How wide is the band gap in Si₂Al₄O₄N₄? It's 5.0 eV.

Eg(Ca₁₂Al₁₄O₃₃) = 7.0 eV.

CeAl₂ is metallic, so its band gap is 0 eV.

Take the band gap of GdAlO₃ to be approximately 7.08 eV.